niobium(V) chloride
Band gap: 2.7 eV

Rb₂ZrCl₄Br₂
Band gap: 3.78 eV

Cd₄P₂Cl₃
Band gap: 2.21 eV

titanium(III) oxychloride (TiOCl)
Band gap: 1.8 eV

Sr₃Fe₂Cl₂O₅
Band gap: 2.2 eV

CsPbBr2.1Cl0.9
Band gap: 2.47 eV

Cd₃PCl₃
Band gap: 2.7 eV

Ce₃Cl(SiS₄)₂
Band gap: 2.77 eV

Cs₄MnSb₂Cl₁₂
Band gap: 2.98 eV

CsPbBr0.9Cl2.1
Band gap: 2.72 eV